Measured properties

| composition | unit cell, measured |
|---|---|
| H8C6NClO (P21/c, 173 K) | 9.85 Å³ per atom |
| CsBa2Co2F9 (R-3m, 293 K) | a = 5.931 Å, c = 21.318 Å |